The forbidden gap of Cu0.65Ga0.615Ge0.375S2 is 2.36 eV. The forbidden gap in GeSnS3 amounts to 2.23 eV.